Forbidden gap
- PbGa4S7: 3.08 eV
- Sr2GaNbO6: 3.8 eV
- SrGa2O4: 4.7 eV
- CuGa3Se5: 1.82 eV